In2O3 (Ia-3, powder, 1273 K): Equilibrium solubility limit of SnO2 in In2O3 at 1000 °C; it rises with temperature | measured | value 1.3 mol% SnO2